Table 3. Energy gap of some solids
Material	$E_g$ (eV)
Mo2Ti2AlC3	0
Rb1.54Cu0.77Ti7.23O16	2.35